- EuNi2Ge2 (I4/mmm, ThCr2Si2-type tetragonal, 300 K): unit cell (measured) a = 4.144 Å, c = 10.15 Å
- Hg2TeO5 (Pna21): unit cell (measured) a = 7.346 Å, b = 5.864 Å, c = 9.969 Å, 13.42 Å³ per atom